Iridium disulfide (IrS2) is known to have a gap of approximately 0.9 eV.

Iridium ditelluride (IrTe2) is metallic, so its gap is 0 eV.

Nb3Ir is a metal (E_g = 0 eV).

LaIr5 is a metallic conductor, and has no gap.

LaIrP is a metal, with no gap.

SrIrO3 has a gap of 0 eV. It is a metal.